Reported measurements

Researchers measured As (Cmce) and found that its unit cell is a = 3.65 Å, b = 11 Å, c = 4.47 Å, 22.43 Å³ per atom. Researchers measured CaCo1.29Ni0.58As2 (I4/mmm) and found that its unit cell is a = 4.011 Å, c = 10.138 Å. Researchers measured InGeSbTe4 (R-3m, 21-layer polytype) and found that its unit cell is a = 4.213 Å, c = 41.035 Å. Researchers measured Mn2PtIn (I-4m2, powder, inverse tetragonal Heusler) and found that its unit cell is a = 4.32 Å, c = 6.77 Å. When CsEuF3 (Pm-3m, powder) is measured, the unit cell is a = 4.777 Å. Researchers measured LiSrCrF6 (P-31c, powder) and found that its unit cell is a = 5.17 Å, c = 10.34 Å. Researchers measured BaFe2S2O (Pmmn, powder, 293 K) and found that its unit cell is a = 4.004 Å, b = 9.573 Å, c = 6.476 Å. Researchers measured SbCl3F2 (I4) and found that its unit cell is a = 12.81 Å, c = 7.282 Å, 24.89 Å³ per atom. Researchers measured DyMnO3 (Pnma, 295 K) and found that its unit cell is b = 7.379 Å. Researchers measured Pd0.96596Ag0.03404 (Fm-3m, film) and found that its unit cell is a = 3.896 Å. When Eu3Cu8Sn4 (P63mc, 293 K) is measured, the unit cell is a = 9.251 Å. When NaPr2RuO6 (P21/c) is measured, the unit cell is 12.89 Å³ per atom. When Ni(IO3)2 (P21, powder) is measured, the unit cell is a = 10.807 Å, b = 5.139 Å, c = 10.812 Å. When TeP2N4O14 (P-1) is measured, the unit cell is 19.07 Å³ per atom. When SbClF8 (P-1) is measured, the unit cell is 15.63 Å³ per atom. Researchers measured CdCu2GeSe3.52S0.48 (I-42m) and found that its unit cell is a = 5.721 Å, c = 10.994 Å. Researchers measured Co2P (Pnma) and found that its unit cell is a = 5.646 Å, b = 3.513 Å, c = 6.608 Å, 10.92 Å³ per atom. When Lu2CCl2 (P-3m1) is measured, the unit cell is a = 3.597 Å, c = 9.092 Å. When SrTaO2N (I4/mcm) is measured, the unit cell is a = 5.702 Å, c = 8.079 Å. When Al3Pt2 (P-3m1, powder, Ni2Al3 type) is measured, the unit cell is a = 4.207 Å, c = 5.173 Å. When C7H6BFO3 (P-1, 293 K) is measured, the unit cell is 10.24 Å³ per atom. When H12C6SN2O5 (P21/c, 293 K) is measured, the unit cell is 8.51 Å³ per atom. Researchers measured CeSiRu (P4/nmm) and found that its unit cell is a = 4.197 Å, c = 6.894 Å, 20.24 Å³ per atom. When TmMgPb (I4/mmm, powder, 295 K) is measured, the unit cell is a = 4.369 Å, c = 15.843 Å.